Table 5. Band gap of some solids
Material	Eg (eV)
SrPt2	0
yttrium platinum antimonide	0.16